ZrNb6 is a metal (Eg = 0 eV). What is the gap of BaZr0.84Fe0.16O3? It is 3.0 eV. The gap of Os2Zr is 0 eV, as it is metallic. Zr3Tl has a gap of 0 eV. It is a metal. Zr3Al3C5 has a gap of 0 eV. It is a metal. For Zr2SC, the gap is zero.